Values from experiment

compound & method & magnetic order \\
\hline
NaFeO2 (R-3m, in two-up, two-down stripes within the iron layers, at 3.5 K, by neutron diffraction, on a powder) & experiment & antiferromagnetic \\
EuAlSi (P6/mmm, hexagonal AlB2-type) & experiment & ferromagnetic \\
LaCo9Si4 (I4/mcm, at 2 K, from magnetisation curves, on a polycrystal) & experiment & none \\
Ni2MnGa (Fm-3m) & experiment & ferromagnetic \\
NiSb (P63/mmc) & experiment & none \\
Sr4Ru1.77Mn1.23O10 (I4/mmm, tetragonal n=3 Ruddlesden-Popper) & experiment & ferromagnetic \\
C3Cr2Tb2 (C2/m, of the Tb moments, at 1.8 K, by neutron diffraction, on a powder, for Tb) & experiment & antiferromagnetic \\
YCo3B2 (P6/mmm, below 10 K, from the magnetic susceptibility) & experiment & none \\